The valence and conduction bands of indium(I) bromide are separated by 2.13 eV.

Take the forbidden gap of Cs2SnCl2.57Br3.43 to be about 3.51 eV.

Thallium(I) bromide possesses a forbidden gap of 2.68 eV.

How wide is the forbidden gap in Cs2TiBr2I4? It's 1.04 eV.

With a forbidden gap of approximately 1.48 eV, chromium(III) bromide is a semiconductor.

Rb3Sb2Br9 has a wider forbidden gap (2.48 eV) than bismuth monobromide (0.22 eV).

Barium fluoride bromide (BaBrF) exhibits a forbidden gap of 8.3 eV.

The conduction band of Pb3.0SBr1.2I2.8 lies about 2.26 eV above its valence band.

For Cs2AgTlBr6, the forbidden gap is 0.95 eV.